Some typical values of the gap are 0 eV for CaBi₃, 3.4 eV for CaLa₂Ti₃O₁₀, 2.67 eV for Ca₂V₂O₇ and 6.05 eV for Na₂Ca₂(CO₃)₃.